| Compound | Eg (eV) |
|---|---|
| CuSnCrS4 | 0.9 |
| HgCr2Se4 | 0.84 |
| CrBr3 | 1.48 |
| Cr3Si | 0 |
| Bi2FeCrO6 | 1.5 |
| Sr2CrNbO6 | 2.36 |